Values from experiment

When BaNi2As2 (I4/mmm, in the basal plane, 300 K) is measured, the plasma energy is 4.33 eV.

Researchers measured ReO3 (Pm-3m) and found that its plasma energy is 5.5 eV.

Researchers measured Pd2Si (P-62m) and found that its plasma energy is 2.8 eV.

Researchers measured UPt3 (P63/mmc, polycrystal, 1.2 K) and found that its plasma energy is 2.6 eV.

When SrFe2As2 (Fmmm, in the basal plane, 5 K) is measured, the plasma energy is 0.769 eV.

When EuNi2P2 (I4/mmm) is measured, the plasma energy is 3.9 eV.

Researchers measured Mo (Im-3m, 295 K) and found that its plasma energy is 7.2 eV.

Researchers measured Co (P63/mmc) and found that its plasma energy is 3.97 eV.

Researchers measured Nb (Im-3m, film) and found that its plasma energy is 10 eV.

Researchers measured Nb3Ge (Pm-3n, film) and found that its plasma energy is 4 eV.

When Nb3SiTe6 (Pnma, along a, 300 K) is measured, the plasma energy is 1.18 eV.

When FeSn (P6/mmm, in the basal plane, by optical reflectivity, on a single crystal) is measured, the plasma energy is 1.62 eV.